{"formula": "Ti2.73Zr0.27SiC2 (P63/mmc, hexagonal 312 MAX phase)", "source": "experimental", "unit cell": "a = 3.092 Å, c = 17.766 Å"}
{"formula": "FeAs (Pnma, orthorhombic MnP-type, Pnma setting, 300 K)", "source": "experimental", "unit cell": "a = 5.442 Å, b = 3.373 Å, c = 6.028 Å"}
{"formula": "Y5Si3 (P63/mcm)", "source": "experimental", "unit cell": "a = 8.41 Å, c = 6.344 Å"}
{"formula": "EuCo1.9Ni0.1P2 (I4/mmm)", "source": "experimental", "unit cell": "a = 3.773 Å, c = 11.29 Å"}
{"formula": "Ba6Na2V2Ru2O17 (P63/mmc)", "source": "experimental", "unit cell": "a = 5.851 Å, c = 29.625 Å, 15.14 Å³ per atom"}
{"formula": "Ho2VFeO6 (Pnma)", "source": "experimental", "unit cell": "a = 5.597 Å, b = 7.59 Å, c = 5.279 Å"}
{"formula": "C22H25Br2NO2S2Si (P-1, 293 K)", "source": "experimental", "unit cell": "11.69 Å³ per atom"}
{"formula": "NaAgIn2GeS6 (Cc, 293 K)", "source": "experimental", "unit cell": "a = 12.076 Å"}
{"formula": "AlCuO2 (R-3m)", "source": "experimental", "unit cell": "a = 2.863 Å, c = 16.979 Å, 10.04 Å³ per atom"}
{"formula": "La4Mn2As5 (P-3m1, powder)", "source": "experimental", "unit cell": "a = 4.321 Å, c = 17.757 Å"}
{"formula": "Li2ZnBr4 (Pnma)", "source": "experimental", "unit cell": "a = 13.604 Å, b = 7.885 Å, c = 6.471 Å, 24.79 Å³ per atom"}
{"formula": "K2NiH8C2O10 (P21/c, 293 K)", "source": "experimental", "unit cell": "10.17 Å³ per atom"}
{"formula": "Sr3Cu8Sn4 (P63mc)", "source": "experimental", "unit cell": "a = 9.328 Å, c = 7.883 Å"}
{"formula": "Ti3SnC2 (P63/mmc, polycrystal)", "source": "experimental", "unit cell": "a = 3.137 Å, c = 18.65 Å"}
{"formula": "Cu3N (Pm-3m, film, 280 K)", "source": "experimental", "unit cell": "a = 3.823 Å"}
{"formula": "In4Se3 (Pnnm, powder, orthorhombic layered)", "source": "experimental", "unit cell": "a = 15.29 Å, b = 12.307 Å, c = 4.081 Å"}